$E_g$(Sm2O3) = 5.0 eV.

SmTe is a semiconductor. Its gap is 0.63 eV.

K3Sm(AsS4)2's gap is around 2.2 eV.

What is the gap of Sm(FeGe)2? It has none, as it is a metal.

For SmMo6S8, the gap is zero.

MnSiN2 is characterized by a gap of 3.5 eV.